Sb2PbO6 ($E_g$ = 3.54 eV) is a wide-gap material. Platinum diantimonide (PtSb2)'s band gap is around 0.1 eV. Another example is aluminum antimonide, with a band gap of 1.6 eV. It takes 0.41 eV to lift an electron across the band gap of BaMn2Sb2. BaGa2Sb2 is a narrow-gap material. Its band gap is around 0.35 eV. IrSb2 is a semiconductor whose band gap is 0.98 eV. Sn3Sb2 has a band gap of 0 eV. It is a metal. What is the band gap of Ca(ZnSb)2? It is 0.26 eV. With a band gap of 1.82 eV, Ba2As1.25Sb0.75S5 is a semiconductor. Another example is In4S5, with a band gap of approximately 0.9 eV.